Experimental results

Sr2CoWO6 (I4/m, powder) | experimental | unit cell a = 5.58 Å, c = 7.98 Å
LiOH (P4/nmm, powder, 298 K) | experimental | unit cell a = 3.55 Å, c = 4.35 Å
Na2TiSi4H4O13 (P4212, 293 K) | experimental | unit cell a = 7.37 Å, c = 10.71 Å, 12.1 Å³ per atom
GdMg3 (Fm-3m) | experimental | unit cell a = 7.31 Å, 24.4 Å³ per atom
TlInSe2 (I4/mcm) | experimental | unit cell a = 8.06 Å, c = 6.83 Å, 27.8 Å³ per atom
CoP3 (Im-3) | experimental | unit cell a = 7.71 Å
TbInRh (P-62m) | experimental | unit cell a = 7.48 Å, c = 3.9 Å, 21.0 Å³ per atom
Ce0.75Nd0.25O1.875 (Fm-3m, 293 K) | experimental | unit cell a = 5.46 Å
BeCr2O4 (Pnma, powder, olivine-type orthorhombic, Pbnm setting, 295 K) | experimental | unit cell a = 4.55 Å, b = 9.79 Å, c = 5.67 Å
BiH16C4N2Cl5 (Aea2, 90 K) | experimental | unit cell a = 17.57 Å, b = 21.66 Å, c = 7.49 Å, 12.7 Å³ per atom
Sr2MnWO6 (P21/c, powder, 295 K) | experimental | unit cell a = 5.68 Å, b = 5.67 Å
Ba19In9N9 (C2/m, 293 K) | experimental | unit cell 31.0 Å³ per atom